The gap of strontium plumbate is 1.76 eV. Strontium orthoplumbate (Sr₂PbO₄)'s gap is 1.75 eV. How wide is the gap in lead bismuth niobate? It's 2.88 eV. Lead bismuth oxybromide (E_g = 2.47 eV) is a semiconductor.